Table 1. Band-gap energy of some solids
Material	$E_g$ (eV)
PbCl2	4.88
V2PbO6	2.6
AgPbBiSe3	0.48
Pb2GeS4	2.29